[experimental] IrSb3 (Im-3): unit cell = a = 9.253 Å
[experimental] ZnO (P63mc, wurtzite): unit cell = a = 3.249 Å, c = 5.205 Å
[experimental] TaIrTe4 (Pmn21): unit cell = a = 3.75 Å, b = 12.46 Å
[experimental] CdB4O7 (Pbca): unit cell = a = 8.21 Å, b = 8.7 Å, c = 14.18 Å, 10.55 Å³ per atom
[experimental] PbC2(SN)2 (C2/c): unit cell = a = 9.661 Å, b = 6.544 Å, c = 8.253 Å
[experimental] Ti3Hg (Pm-3n): unit cell = a = 5.187 Å, 17.44 Å³ per atom
[experimental] NaAu2 (Fd-3m, 298 K): unit cell = a = 7.818 Å
[experimental] H9C6Cl3O (P21/c, 178 K): unit cell = 12.29 Å³ per atom
[experimental] EuPo (Fm-3m): unit cell = a = 6.72 Å
[experimental] Ba4YbRu3O12 (R-3m, powder): unit cell = a = 5.841 Å, c = 28.937 Å
[experimental] K4BeAs2 (R-3m): unit cell = a = 5.681 Å, c = 25.8 Å, 34.33 Å³ per atom
[experimental] Co3Sn2S2 (R-3m, powder): unit cell = a = 5.367 Å, c = 13.17 Å
[experimental] Na2Cu3O(SO4)3 (C2/c, powder, monoclinic, 300 K): unit cell = a = 17.317 Å, b = 9.4 Å, c = 14.393 Å
[experimental] Cs2Ag0.4Na0.6InCl6 (Fm-3m): unit cell = a = 10.511 Å
[experimental] BaAgF4 (I4/mcm, powder): unit cell = c = 11.46 Å
[experimental] Cr2O3 (R-3c): unit cell = a = 4.957 Å, c = 13.592 Å, 9.64 Å³ per atom
[experimental] Ho5Pd2In4 (Pbam, polycrystal, 295 K): unit cell = a = 7.975 Å, b = 18.043 Å
[experimental] AgH2C2N3 (P-1, 293 K): unit cell = 12.23 Å³ per atom
[experimental] Mn0.6NiAl0.4 (Pm-3m): unit cell = a = 2.911 Å
[experimental] NiFe3N (Pm-3m, film, 20 nm): unit cell = a = 3.79 Å
[experimental] Cr2Te3 (P-31c): unit cell = a = 6.814 Å, c = 12.073 Å, 24.27 Å³ per atom
[experimental] SrBiBrO2 (Cmcm): unit cell = a = 5.768 Å, b = 12.825 Å, c = 5.646 Å, 20.88 Å³ per atom
[experimental] C14H18MgO (C2/c, 193 K): unit cell = 9.29 Å³ per atom
[experimental] NaMnFeF6 (P321, 295 K): unit cell = a = 9.041 Å, c = 5.004 Å
[experimental] C9H10Br2O (P-1, 150 K): unit cell = 11.26 Å³ per atom
[experimental] BaSm2ZnO5 (Pnma, powder): unit cell = a = 12.588 Å, b = 5.812 Å, c = 7.204 Å
[experimental] C15H18N8NiO4 (P-1, 291 K): unit cell = 9.67 Å³ per atom
[experimental] Th2FeB10 (Pbam): unit cell = a = 5.627 Å, b = 11.261 Å, c = 4.183 Å, 10.19 Å³ per atom
[experimental] Y (P63/mmc): unit cell = a = 3.647 Å, c = 5.731 Å
[experimental] ZrOs2 (P63/mmc): unit cell = a = 5.189 Å, c = 8.526 Å, 16.57 Å³ per atom
[experimental] TlCr5Se8 (C2/m): unit cell = a = 18.699 Å, b = 3.594 Å, c = 8.942 Å
[experimental] CeO2 (Fm-3m, 295 K): unit cell = a = 5.41 Å, 13.19 Å³ per atom